What is the band gap of CeIrSn? It has none, as it is a metal.

NaSn0.5Fe0.5S2 is a semiconductor whose band gap is 1.5 eV.

SnCl2 has a band gap of 3.9 eV.

Cs2Sn0.25Ti0.75Br6 has a 1.81 eV band gap.

What is the band gap of Li2ZnSnSe4? It is 2.0 eV.

Ce3Sn7 is metallic, so its band gap is 0 eV.

TlGaSnSe4 has a band gap of 1.95 eV.

SrZnSnS4 ($E_g$ = 2.83 eV) is a semiconductor.

Cu2ZnSn0.8Si0.2Se4 has a 1.3 eV band gap.

For C16H22Cl6F2N2Sn, $E_g$ = 4.24 eV.